The valence and conduction bands of Pb2Se2O7 are separated by approximately 3.49 eV.

HfS0.4Se1.6 has a 1.35 eV gap.

With a gap of 2.13 eV, scandium sesquiselenide (Sc2Se3) is a semiconductor.

With a gap of around 5.27 eV, Ge(SeO3)2 is an insulator.

How wide is the gap in ZnLa2Se4? It's 1.86 eV.

Li2CdGeSe4 possesses a gap of 2.5 eV.